ThTeO exhibits a band gap of around 1.45 eV.

The band gap in Ba2ZrTiO6 amounts to 3.3 eV.

How wide is the band gap in LaSbSe2O? It's 1.0 eV.

Si6O3H6 possesses a band gap of 2.6 eV.